GaInO₃ has a 3.3 eV band gap.

The band gap of Ba₂Mg(BO₂)₆ (6.97 eV) is narrower than that of scandium(III) phosphate (ScPO₄) (7.2 eV).

Na₂Nb₄O₁₁ is known to have a band gap of about 3.6 eV.

Take the band gap of lithium metagermanate to be 6.0 eV.

The conduction band of SrGeOSe₂ lies around 3.16 eV above its valence band.